Potassium is a metal, with no bandgap.

Consider potassium hexatitanate, which has a bandgap of approximately 3.5 eV.

K2EuSiSe5 is a semiconductor. Its bandgap is 2.0 eV.

With a bandgap of around 2.49 eV, K3Cu3Th2S7 is a semiconductor.

Another example is KTaO3 (perovskite), with a bandgap of around 3.57 eV.

The bandgap in K2SbF2Cl3 amounts to 4.01 eV.

Another example is K6CdTe4, with a bandgap of around 2.51 eV.

With a bandgap of 2.05 eV, KAl0.33Te1.67O6 is a semiconductor.

For potassium chloride (KCl), the bandgap is 8.5 eV.

The bandgap of KHg2 is 0 eV, as it is metallic.